Measured properties

## MnGa2Se4 (I-4, from 80 to 300 K, by optical absorption, on a single crystal)
Lab-measured results
temperature slope of the gap: -0.6 meV/K